W0.98Sn0.02O3 (P21/c, film, optical transmittance) | experimental | smallest direct gap 2.89 eV
BaSnO3 (Pm-3m, cubic perovskite, optical transmission) | experimental | smallest direct gap 3.1 eV
BeTe (F-43m, film, 300 K) | experimental | smallest direct gap 4.1 eV
K2PdC2 (P-3m1, powder, diffuse reflectance) | experimental | smallest direct gap 2.55 eV
BaF2 (Fm-3m, far-UV reflectance (Rubloff 1972)) | experimental | smallest direct gap 11.0 eV
Sb2Se3 (Pnma, film, orthorhombic antimonselite, UV-vis-NIR transmission) | experimental | smallest direct gap 1.08 eV
FeSb2 (Pnnm, orthorhombic Pnnm, infrared reflectance, along b, 5 K) | experimental | smallest direct gap 0.08 eV
GeS0.42Se0.58 (Pnma, optical absorption) | experimental | smallest direct gap 1.45 eV
MoRe0.005Se1.995 (P63/mmc, optical absorption) | experimental | smallest direct gap 1.45 eV
Be0.62Zn0.38Te (F-43m, optical absorption edge, 295 K) | experimental | smallest direct gap 3.29 eV
Ga1.9Fe0.1O3 (C2/m, film, optical transmission) | experimental | smallest direct gap 4.67 eV
CdO (Fm-3m, film, optical absorption) | experimental | smallest direct gap 2.1 eV
HfO2 (P21/c, nanostructure, monoclinic, diffuse reflectance, 300 K) | experimental | smallest direct gap 5.51 eV
Al1.18Ga0.82O3 (R-3c, rhombohedral corundum alpha phase, Mueller matrix spectroscopic ellipsometry, in the basal plane, 300 K) | experimental | smallest direct gap 7.31 eV
HoN (Fm-3m, film, optical spectroscopy) | experimental | smallest direct gap 1.48 eV
Cr2O3 (R-3c, film, corundum, UV-Vis-IR absorption, 300 K) | experimental | smallest direct gap 3.2 eV
Ga2O3 (R-3c, film, alpha (corundum), UV-vis transmittance/reflectance) | experimental | smallest direct gap 5.2 eV
PbIn6Te10 (P3221, optical absorption, 295 K) | experimental | smallest direct gap 1.05 eV
SrErCuSe3 (Cmcm, powder, optical absorption) | experimental | smallest direct gap 2.3 eV
Ga2O3 (R-3c, film, alpha (corundum), UV-vis transmittance/reflectance) | experimental | smallest direct gap 5.15 eV
Al4In5GaP10 (F-43m, contactless electroreflectance, 300 K) | experimental | smallest direct gap 2.38 eV
Ba0.6Sr0.4TiO3 (Pm-3m, film, optical transmission) | experimental | smallest direct gap 3.55 eV
Cu4TiSe4 (P-43m, powder, cubic, Cu-disordered, UV-Vis spectrophotometry) | experimental | smallest direct gap 1.35 eV
Ag2GeS3 (Cmc21, powder, UV-vis diffuse reflectance) | experimental | smallest direct gap 2.13 eV